KCu4Se3 (P4/mmm) was studied experimentally, and its unit cell equals a = 4.02 Å, c = 9.72 Å. As measured, Pd3Si (Pnma) is found to have a unit cell of a = 5.74 Å, b = 7.55 Å, c = 5.26 Å.